SrAlSiH
Band gap: 0.63 eV

Al₂Pt
Band gap: 0 eV

Al₂Sc
Band gap: 0 eV

Al₂Ru
Band gap: 0.3 eV

LiAlSe₂
Band gap: 3.6 eV

AlLa
Band gap: 0 eV

Ca₃AlSb₃
Band gap: 0.65 eV

TaAl₃
Band gap: 0 eV

Al₈Fe₄Np
Band gap: 0 eV

ZrAl₃
Band gap: 0 eV